Energy gap
- As: 0.3 eV
- Ce3Sb4Au3: 0.07 eV
- K2Au2SnS4: 2.78 eV
- AuPb3: 0 eV
- AuAl: 0 eV
- AuTl2: 0 eV
- USnAu: 0 eV
- AuMn: 0 eV
- CsCdAuS2: 3.06 eV
- AuAl2: 0 eV